BaZrO₃ exhibits a band gap of 5.3 eV.

With a band gap of 5.59 eV, Ba₃Y₄O₉ is an insulator.

With a band gap of around 2.58 eV, Ba₃SiSe₅ is a semiconductor.

What is the band gap of Ba₃SiO? It is around 0.62 eV.

Cu₂BaSnSeS₃ exhibits a band gap of around 1.8 eV.

Rb₂Ba(MoO₄)₂ is a wide-gap material with a band gap of 4.4 eV.

BaZrN₂ (E_g = 1.97 eV) is a semiconductor.

For BaNi₂P₂, the band gap is zero.

The conduction band of CsBa₂SnS₄Cl lies about 2.6 eV above its valence band.

BaBrI is an insulator with a band gap of around 5.58 eV.